OsV₃
Bandgap: 0 eV

LaNi₂P₂
Bandgap: 0 eV